Table 7. Band gap of some solids
Material	$E_g$ (eV)
CoGa3	0
Pd0.5Co0.5	0
Ce2CoIn8	0
Co3Sn2S2	0
CoGe2	0
CoAl	0